Laboratory data

TmNiSb (F-43m, polycrystal, 97% dense, Arrhenius fit of the intrinsic resistivity above 750 K) was studied experimentally, and its band gap equals 0.26 eV. LaFS0.11Se0.89 (P4/nmm, diffuse reflectance) was studied experimentally, and its band gap equals 2.23 eV.